CdTl2SnSe4 exhibits a gap of 1.39 eV. The gap of Tl2Ge2Se5 is approximately 2.0 eV. The accepted value for the gap of SnSe2 is around 1.0 eV. For CuInS1.2Se0.8, the gap is 1.16 eV. For HfS1.36Se0.64, Eg = 1.66 eV. CuSSe is a metal (Eg = 0 eV). The gap of TlFeSe2 (0.68 eV) is narrower than that of Al0.08In1.92Se3 (1.8 eV). The valence and conduction bands of Sr3Ge2O4Se3 are separated by 2.96 eV. For CaFeSeO (Pnma), Eg = 1.83 eV.